For CeNiGe2, the band gap is zero.

CeCo3B2 is a metal, with no band gap.

CePtAl3 is a metal, with no band gap.

CeCu2Ge2 is a metal (E_g = 0 eV).

The band gap of CeNiSi2 is 0 eV, as it is metallic.

What is the band gap of CeC2? It has none, as it is a metal.

What is the band gap of CePd2Al? It has none, as it is a metal.

With a band gap of 1.3 eV, CeTmS3 is a semiconductor.

CeNi5 is metallic, so its band gap is 0 eV.

For Cs2NaLa0.995Ce0.005Br6, E_g = 5.95 eV.